The valence and conduction bands of TiIrSb are separated by 2.4 eV. What is the band gap of Ti0.95Sb0.05O2? It is 3.1 eV. TiH2 is a metal (Eg = 0 eV). TiOsP has no band gap: it is a metal. ZnTiO3 is a wide-gap material. Its band gap is 3.1 eV. NiTi has no band gap: it is a metal.